The band gap is 2.87 eV in C₅H₆ClN₃O₂, against 2.4 eV in Cs₂HgSe₂(H₂O)₂.

Cu(OH)Cl possesses a band gap of 2.4 eV.

Yttrium(III) hydride (YH₃) has a band gap of about 2.45 eV.